C7H8N2O2
Bandgap: 2.49 eV

tantalum hemicarbide
Bandgap: 0 eV

Zr2SC
Bandgap: 0 eV

C16H24Cl4CuN2
Bandgap: 2.53 eV

Y2C2Cl2
Bandgap: 0 eV

C14H14N2O2
Bandgap: 2.5 eV

YCoC
Bandgap: 0 eV

C28H20F4N6
Bandgap: 0.81 eV

C22H14 (P-1)
Bandgap: 1.78 eV

triiron carbide
Bandgap: 0 eV